Measured properties

SbO2 (C2/c, powder, 296 K): Lattice constant b of beta-Sb2O4 (C2/c) under 9.2 GPa of quasi-hydrostatic (not uniaxial) compression, down from 4.8465 A at zero pressure by measurement -> value 4.7567 A
CeO2 (Fm-3m, powder, 295 K): Mean Nd–O first-shell distance around Nd on the Ce site in CeO2 with 25 mol% Nd and compensating oxygen vacancies (longer than the mean Ce–O distance of 2.3568 Å in the same sample) by measurement -> value 2.478 A
CuGeO3 (Pmma, powder, 78 K): Mn-O bond length to the four basal (in-plane) O(2) atoms for Mn on the Cu site of CuGeO3 with 1.5% Mn, by EXAFS at 78 K; 7.3% longer than the host's Cu-O(2) bond of 1.942 A by measurement -> value 2.08 A
WO3 (P21/c): Measured lattice constant c (two octahedra high) of the tetragonal P4/ncc phase of WO3, at high temperature (the phase exists at about 800-900 degC) by measurement -> value 7.84 A